CoTeO4
Bandgap: 2.42 eV

Ba2TbBiO6
Bandgap: 0.92 eV

bismuthyl chloride
Bandgap: 3.22 eV

Bi0.5Y0.5VO4
Bandgap: 2.7 eV

Sr2CdGe2OS6
Bandgap: 3.13 eV

Ca4Bi6O13
Bandgap: 2.82 eV

calcium metatantalate (CaTa2O6)
Bandgap: 4.0 eV

Ba3Sc2Cu2Se2O5
Bandgap: 3.09 eV

K0.8Ti1.73Li0.27O4
Bandgap: 3.79 eV

Nb0.78Ta0.22CuO3
Bandgap: 1.97 eV